AgTe3 is a metal, with no band gap.

Ag8SiSe6 is a semiconductor with a band gap of 0.97 eV.

With a band gap of around 1.0 eV, Ag2S (monoclinic) is a semiconductor.

The band gap of Cu0.88Ag0.1InTe2 is 0.96 eV.